Table 5. Band gap of some solids
Material	E_g (eV)
BaPd(SeO3)2	2.15
BaCdGeSe4	1.77
Ba2Ti2Fe2As4O	0
Ba1.8H2.6I	3.1
Ba2GdInSe5	2.24
BaSnS2	2.4
BaF2	10.59
Ba	0
Ba0.35Sr0.65Si2	1.15
BaSiN2	4.1